Li2ZnSiS4
Band-gap energy: 3.9 eV

Zn2BHO4
Band-gap energy: 5.33 eV

Na2ZnGe2Se6
Band-gap energy: 2.36 eV

Gd2TiZnO6
Band-gap energy: 3.8 eV

CuAgZnSnS4
Band-gap energy: 1.4 eV

LiZnP
Band-gap energy: 2.04 eV